NdCuO₂ is characterized by a band gap of 3.14 eV.

Cu0.75Ni0.25 is a metallic conductor, and has no band gap.